{"formula": "Cr (Im-3m, powder): Pressure-temperature cross term dK0/dT of bcc Cr, from a fit to P-V-T X-ray data valid up to 65 GPa and 2100 K (uncertainty 0.009 GPa/K); thermodynamically it equals K squared times the pressure derivative of the volume expansion coefficient, so negative means expansion falls under pressure", "source": "experimental", "value [GPa/K]": -0.022}
{"formula": "V (Im-3m): Temperature derivative of the isothermal bulk modulus of vanadium, (dK/dT)_P, equal to K² times the pressure derivative of the volume thermal expansion coefficient (negative: expansivity falls as pressure rises); from one P-V-T fit up to 120 GPa and 2800 K with K0 = 152 GPa, covering bcc data and the slightly rhombohedrally distorted points above about 60 GPa, with no volume jump between them", "source": "experimental", "value [GPa/K]": -0.011}